The gap in Li0.2Zn0.8Ge1.2Ga0.8N3 amounts to around 3.16 eV. ThNF possesses a gap of 3.0 eV.